The valence and conduction bands of Pb2BO3Br are separated by 3.33 eV.

Pb3Se2Br2 has a 1.48 eV band gap.

With a band gap of around 3.6 eV, mercury dibromide is a wide-gap material.

The band gap of Hg2TeBr3 (2.03 eV) is narrower than that of CsPbBr2.7Cl0.3 (2.36 eV).

CuSe3Br is known to have a band gap of about 2.0 eV.